CaZn2Si2 (I4/mmm) was studied experimentally, and its unit cell equals a = 4.173 Å, c = 10.576 Å.
As measured, ZnH10C4N10Cl2 (C2/c, 120 K) is found to have a unit cell of 11.06 Å³ per atom.
Mg3Sn (Pm-3m, nanostructure) was studied experimentally, and its unit cell equals a = 4.53 Å.
Nd3Sn13Rh4 (Pm-3n) was studied experimentally, and its unit cell equals a = 9.675 Å, 22.64 Å³ per atom.